## AlFe (Pm-3m): Approximate share of the Ti atoms that occupy the Al sublattice in B2 Fe50Al45Ti5 (5 at.% Ti in place of Al); the remaining 15% sit on Fe sites
Measured results
value: 85 % of Ti atoms